LiIn(IO3)4 possesses a band gap of approximately 4.27 eV.

How wide is the band gap in PrZnAsO? It's around 1.9 eV.

The accepted value for the band gap of ZrO2 is 5.8 eV.

Consider CaTa2O6, which has a band gap of 4.0 eV.

Ni(HO)2 is a wide-gap material. Its band gap is 3.5 eV.

The band gap of Ti0.9375V0.0625O2 is about 2.91 eV.

Sr0.5Rb0.5BiO3 is a metallic conductor, and has no band gap.

Bi2Ti2O7 possesses a band gap of 3.0 eV.

EuNbO4 has a band gap of 4.73 eV.

The valence and conduction bands of Ge0.969Ga0.026Mo0.005O2 are separated by about 4.6 eV.